Some typical values of the band gap are 0 eV for Ni3B, 0 eV for Sc6NiTe2, 0 eV for Yb2Ni12As7 and 0.27 eV for NiS2.